CaCd2P2 is a semiconductor. Its band gap is 1.58 eV. What is the band gap of K6CdTe4? It is 2.51 eV. With a band gap of around 2.28 eV, CdIn2S4 is a semiconductor. Zn5CdSe6's band gap is about 2.43 eV.